Manganese arsenide (MnAs) has no energy gap: it is a metal. Gadolinium manganite has an energy gap of 1.2 eV. For lanthanum manganese oxide, the energy gap is approximately 1.1 eV. MgBi₂O₆ is a semiconductor with an energy gap of 1.8 eV. The energy gap of Hg₂Mg is 0 eV, as it is metallic. The energy gap of Zn0.5Mg0.5Ga2O4 is 4.75 eV. Lithium magnesium germanate exhibits an energy gap of approximately 5.47 eV. LiMgVO₄ exhibits an energy gap of 3.43 eV. For Ba₂MgMoO₆, the energy gap is 2.7 eV. MgZn₃Te₄ has a 2.4 eV energy gap.